NdCoAsO
Bandgap: 0 eV

Li2Nd2Ti3O10
Bandgap: 3.65 eV

NdSF
Bandgap: 2.6 eV

Lu0.5Nd0.5VO4
Bandgap: 3.65 eV

Nd2Se3
Bandgap: 1.6 eV

Nd
Bandgap: 0 eV